The bandgap in BaFe2S3 amounts to 0.16 eV. The conduction band of BaCd2P2 lies about 1.46 eV above its valence band.